AgGaSiSe4 exhibits a band gap of 2.63 eV. MnSb2Se4 has a band gap of around 0.31 eV.